Some typical values of the gap are 1.92 eV for Ba2Hf0.96Zr1.04S6, 0.78 eV for SnZr0.58Ti0.42Se3, 1.09 eV for EuZrS3, 0 eV for Zr2Co, 1.68 eV for ZrS2, 0 eV for ZrSi, 0.07 eV for ZrTe5, 0 eV for PtZr, 0 eV for HfZr2 and 0 eV for ZrAl2.